Band-gap energy
- Eu2MnGe2S6O: 2.34 eV
- europium(II) orthosilicate (Eu2SiO4): 2.5 eV
- Eu3In2P4: 0.5 eV
- europium iron arsenide (EuFe2As2): 0 eV